Consider C₁₆H₂₄Br₂Cl₂CuN₂, which has a band gap of approximately 2.09 eV. PbCO₃ is a wide-gap material. Its band gap is 4.4 eV. What is the band gap of LaPt₂B₂C? It has none, as it is a metal. With a band gap of 2.5 eV, NiC₂(SN)₂ is a semiconductor.